The conduction band of Cs2ZnSn3Se8 lies 2.12 eV above its valence band.

For Zn0.9Ge0.9Ga0.2N2, the band gap is approximately 3.05 eV.

The band gap of Zn0.33Cd0.67Se (1.99 eV) is narrower than that of ZnEuGeS4 (2.26 eV).

BiZn2VO6 exhibits a band gap of 2.4 eV.

LaMgZn2 is metallic, so its band gap is 0 eV.